Energy gap
- Cu2WO4: 1.97 eV
- cobalt orthogermanate: 3.16 eV
- Ba3Sc2Cu2S2O5: 3.27 eV
- C24H26N2O2S2: 2.74 eV
- Sr2MnGe2OS6: 3.2 eV
- Li2ZrTeO6: 4.06 eV
- lanthanum orthovanadate: 3.5 eV
- strontium magnesium molybdenum oxide (Sr2MgMoO6): 2.7 eV
- titanium oxybromide: 1.65 eV
- Pb2TiOF(SeO3)2Cl: 3.34 eV